Some typical values of the band gap are 4.0 eV for Y₃Si₅N₉O and 0.35 eV for chromium disilicide.